Reported measurements

compound & method & highest zone-centre phonon [cm⁻¹] \\
\hline
Se (P3121, film, trigonal) & experiment & 237 \\
CrAg(PS3)2 (P2/c, 300 K) & experiment & 654.3 \\
Ba2NaIO6 (Fm-3m, powder) & experiment & 713 \\
HoNbO4 (C2/c, powder, fergusonite, monoclinic) & experiment & 814 \\
Sc (P63/mmc, the longitudinal optic mode, by inelastic neutron scattering) & experiment & 230 \\
CaC2 (I4/mmm) & experiment & 1858 \\
MgV2O6 (C2/m, powder) & experiment & 925 \\
CuS2 (Pa-3, powder) & experiment & 512 \\
Be0.99Zn2.01Se3 (F-43m) & experiment & 466 \\
Ge0.868Sn0.132 (Fd-3m, diamond-type random alloy) & experiment & 291.9 \\
Mn(HO)2 (P-3m1, powder, 295 K) & experiment & 3625 \\
LiH (Fm-3m) & experiment & 590.4 \\
Ga2S3 (Cc, powder) & experiment & 411 \\
MgCr2O4 (Fd-3m) & experiment & 684 \\
InP0.67Sb0.33 (F-43m, 295 K) & experiment & 295 \\
CrBr3 (R-3, rhombohedral BiI3 type) & experiment & 278 \\
KAl(MoO4)2 (P-3m1, powder, 295 K) & experiment & 1003 \\
CaF2 (Fm-3m, fluorite, 300 K) & experiment & 323 \\
ScVO4 (I41/amd, powder) & experiment & 914.2 \\
CaC6 (R-3m, polycrystal) & experiment & 1504 \\
Na5Eu(WO4)4 (I41/a, powder) & experiment & 935 \\
ZnGeP2 (I-42d) & experiment & 399 \\
YPO4 (I41/amd) & experiment & 1058 \\
PrVO4 (I41/amd) & experiment & 869 \\
MgGeO3 (R-3, powder) & experiment & 722 \\
KAu(CN)2 (R-3, 295 K) & experiment & 2176 \\
Ba2MgMoO6 (Fm-3m, powder) & experiment & 779 \\
Cs2WCl6 (Fm-3m, powder) & experiment & 345 \\
DyMnO3 (Pnma) & experiment & 613.5 \\
Ge0.932Sn0.068 (Fd-3m, diamond-type random alloy) & experiment & 295.4 \\
GaSb (F-43m, film, zinc blende, 300 K) & experiment & 226.5 \\
I (Cmce) & experiment & 189.7 \\